Cu0.88Ga0.815Ge0.17S2 has a band gap of 2.15 eV. SrLaCuS3 possesses a band gap of 1.86 eV. The valence and conduction bands of Ba2As1.25Sb0.75S5 are separated by 1.82 eV. OsSbS's band gap is approximately 1.2 eV.